Bi₃SbO₇
Band gap: 2.71 eV

BiPd₂
Band gap: 0 eV

BiYWO₆
Band gap: 2.71 eV

CuBi₂O₄
Band gap: 1.75 eV

AgPbBiTe₃
Band gap: 0.28 eV

Cs3Bi1.6Sb0.4Br9
Band gap: 2.52 eV

LiMgBi
Band gap: 0.4 eV

BiBr
Band gap: 0.22 eV

Rh₃Bi₁₄
Band gap: 0 eV

Ag₂BiO₃
Band gap: 1.25 eV